Reported measurements

Co(HO)2 (P-3m1, powder, 298 K) | measured | formation enthalpy -541 kJ/mol